For UCoAl, the band gap is zero. The band gap of UBe13 is 0 eV, as it is metallic. Ni2SnU2 is a metal (Eg = 0 eV). What is the band gap of UCu5? It has none, as it is a metal. UPd2In is a metal, with no band gap. USb2 is a metallic conductor, and has no band gap.